Laboratory data

- NaBr (Fm-3m, from the absorption and Stokes shift): Eu2+ emission energy (measured) 2.89 eV
- CaS (Fm-3m, from the absorption and Stokes shift): Eu2+ emission energy (measured) 1.91 eV
- SrBPO5 (P3121, from absorption less the Stokes shift): Eu2+ emission energy (measured) 3.2 eV